Some typical values of the gap are 1.2 eV for chromic iodide, 0 eV for dichromium boride, 1.8 eV for nickel(II) chromite (NiCr₂O₄) and 0 eV for Cr₂B₅.